Band gap
- EuTe: 2.0 eV
- Sr2Ni0.2Zn0.8TeO6: 4.05 eV
- Zn2Te3O8: 3.75 eV
- Ga2Se0.6Te2.4: 1.2 eV
- Bi(SbTe2)3: 0.17 eV
- Cd5Te4Se: 1.43 eV
- Cu3YTe3: 0.72 eV
- UAsTe: 0 eV
- TlInTe2: 0.86 eV
- Rh2Te: 0 eV